compound	saturation moment per atom (experimental) [μB]
GdRu2Si2 (I4/mmm, ThCr2Si2-type tetragonal, forced ferromagnetic, 5 K)	1.4
YCo5 (P6/mmm)	1.388
Ni1.75Mn1.25Sn (Fm-3m, 3 K)	1
Fe2.625V0.375Ge (Fm-3m, cubic L21 Heusler, 5 K)	0.795
CrCl3 (R-3, rhombohedral low-temperature phase, 2 K)	0.75
Gd2CrSbO7 (Fd-3m, 1.8 K)	1.527
ZrCo2Sn (Fm-3m, polycrystal)	0.45
Bi2NiMnO6 (C2, ceramic, monoclinic rock-salt ordered double perovskite, 5 K)	0.41